Laboratory data

formula & method & value [K/GPa] \\
\hline
Mn3Ge (P63/mmc): Magnitude of the initial slope of the Neel temperature (370 K, triangular antiferromagnetic order) with hydrostatic pressure, obtained indirectly by the Ehrenfest relation from the bulk-modulus and heat-capacity jumps measured at ambient pressure; the relation doesn't fix the sign (uncertainty 3 K/GPa) & experiment & 39 \\
TiCoO3 (R-3): Rise of the antiferromagnetic Néel temperature (37 K) per GPa of hydrostatic pressure, dTN/dp, in the zero-pressure limit; positive means compression raises TN. Obtained from measured thermal expansion and specific heat through the Ehrenfest relation, not under applied pressure & experiment & 2.7 \\
NbB2 (P6/mmm, polycrystal): Slope of the superconducting transition temperature of Nb-deficient Nb0.93B2 with pressure, dTc/dP, from the resistive onset (7.7 K at 3 GPa), linear up to 39 GPa; negative means Tc falls on compression & experiment & -0.086 \\
Ba2YCu3O7 (Pmmm): Slope of the superconducting ordering temperature Tc with uniaxial pressure along a, [100], dTc/dp_a (±0.2); pressure is positive in compression, so compression along a lowers Tc & experiment & -2 \\
Nb3Si (Pm-3n, polycrystal): Approximate rate of decrease (-dTc/dP) of the superconducting transition temperature of A15 Nb3Si with pressure, from 2 GPa to about 40 GPa in a solid, nonhydrostatic medium; positive means Tc falls as pressure rises & experiment & 0.2 \\
PbAu2 (Fd-3m): Slope with hydrostatic pressure (not biaxial strain) of the temperature T1 at which cubic Laves Au2Pb distorts to a lower symmetry on cooling (97 K at ambient pressure), from 0 to 1.83 GPa; positive means that compression raises T1 & experiment & 19 \\
GdMgAg (P-62m, polycrystal): change of the Curie temperature with hydrostatic pressure & experiment & -5.1 \\